Tl2In2SeS3
Band gap: 2.19 eV

TlCl
Band gap: 3.2 eV

TlBr
Band gap: 2.68 eV

Tl2SnHgSe4
Band gap: 1.26 eV